The band gap in MnCu2GeSe4 amounts to about 1.48 eV. YbCu2Ge2 is a metal (Eg = 0 eV). The band gap of Cs2HgGe3S8 is around 3.27 eV. Cu0.635Ga0.62Ge0.375S2 is a semiconductor whose band gap is approximately 2.29 eV.